Energy gap
- Pb0.94Sn0.06Se0.94Te0.06: 0.16 eV
- Ba2YInSe5: 2.31 eV
- Ga0.90In0.10Se: 1.92 eV
- Hf0.3Ti0.7Se2: 0.1 eV